V3Ge (Pm-3n, elastic, 295 K) | experimental | Debye temperature 471 K
Zr5Pt3 (P63/mcm, from the heat capacity, on a polycrystal) | experimental | Debye temperature 190 K
Cu2CoSnS4 (I-42m, ceramic, 97% dense, stannite, elastic, 300 K) | experimental | Debye temperature 276 K
EuNi2P2 (I4/mmm, calorimetric) | experimental | Debye temperature 276 K
Cr1.05Fe4.9Ni1.05 (Fm-3m, elastic) | experimental | Debye temperature 447 K
BaCo1.5Ir0.5As2 (I4/mmm, calorimetric) | experimental | Debye temperature 297 K
LuV2Al20 (Fd-3m, ceramic, CeCr2Al20-type cubic, calorimetric) | experimental | Debye temperature 502 K
Eu2Ir2O7 (Fd-3m, polycrystal, calorimetric) | experimental | Debye temperature 374 K
ZrAl3 (I4/mmm, elastic) | experimental | Debye temperature 575 K
V3Sb2 (R-3m, powder, Fe3Sn2-type, rhombohedral, calorimetric) | experimental | Debye temperature 237 K
Mn2.15Ir5B2 (P4/mbm, calorimetric) | experimental | Debye temperature 293 K
EuIr2Si2 (I4/mmm, calorimetric) | experimental | Debye temperature 270 K
Ti3Al0.5Ga0.5 (P63/mmc, calorimetric) | experimental | Debye temperature 465 K
TaRuSi (Ima2, ceramic, orthorhombic TiFeSi type, calorimetric) | experimental | Debye temperature 296 K
Mg2Ge (Fm-3m, calorimetric) | experimental | Debye temperature 488 K
Zr2Fe (I4/mcm, polycrystal, calorimetric) | experimental | Debye temperature 261 K
BaPtAs (P63/mmc, calorimetric) | experimental | Debye temperature 213 K
BiBrO (P4/nmm, calorimetric) | experimental | Debye temperature 168 K
LiFeAs (P4/nmm, calorimetric) | experimental | Debye temperature 310 K
LiTi2O4 (Fd-3m, ceramic, normal spinel, calorimetric, 0 K) | experimental | Debye temperature 700 K
TeO2 (P43212, calorimetric) | experimental | Debye temperature 232 K
ZrNi2Sn (Fm-3m, calorimetric) | experimental | Debye temperature 318 K
LaPdSi3 (I4mm, powder, tetragonal BaNiSn3-type, calorimetric) | experimental | Debye temperature 397 K